Experimental results

compound	value (measured) [cm3/mol]
C14H10 (P21): Volume change on exciting crystalline phenanthrene to its lowest singlet state (1Lb), from a configuration-coordinate fit to the measured pressure shifts and widths of its absorption and fluorescence peaks; roughly the initial pressure slope of the excitation energy (negative: red shift on compression; 1 cm3/mol equals 10.4 meV/GPa)	-3.7
TiN (Fm-3m, powder, 298 K): Molar volume (per mole of Ti) at 298 K of rock-salt Ti(C,N) with C on 76.6% and N on 19.9% of the anion sites, up from 11.48 cm3/mol for nearly pure TiN	12.04
CaO (Fm-3m, 295 K): Molar volume of the CsCl-type (B2, Pm-3m) phase of CaO, formed from rocksalt under pressure, extrapolated to zero pressure from room-temperature compression data up to 135 GPa (± 0.2 cm3/mol)	14.8
Pd (Fm-3m): Partial molar volume of V at infinite dilution in fcc Pd, per mole of V; it is below pure Pd's molar volume of 8.844 cm3/mol, so adding V contracts the lattice	8.3864
MgGeO3 (C2/c): Change in molar volume of MgGeO3 on going from C2/c clinopyroxene to R-3 ilmenite, V(ilmenite) minus V(clinopyroxene), per mole of MgGeO3 at ambient conditions; negative means ilmenite is denser (by about 11%)	-3.61
TiO2 (Pbca, 298 K): Molar volume of unchanged brookite (Pbca) TiO2 at 25 C, the reference for rutile (smaller, 18.79 cm3/mol) and anatase (larger, about 20.5 cm3/mol)	19.33